KEuSiS4 is a semiconductor with a band gap of about 1.72 eV. KSnAs's band gap is 0.65 eV.